Table 6. Band gap of some solids
Material	$E_g$ (eV)
Sr2InO3CuS	2.29
lead(II) sulfide	0.41
Na2BaSnS4	3.27
KBi3S5	1.26
SrHgSnS4	2.72
NaYbS2	2.7
ScTlS2	1.51
ZnCaOS	3.7
palladium phosphide sulfide (PdPS)	1.4
La3AsS5Br2	2.83